Table 5. Bandgap of some solids
Material	E_g (eV)
SnSe0.87S0.1I0.03	0.93
Cu1.95Zn1.00Ge0.37Si0.64Se4	1.78
Gd₄O₄Se₃	1.46
RbCuZrSe₃	0.95
SbSeBr	1.84
Sn₂SbSe₂I₃	1.22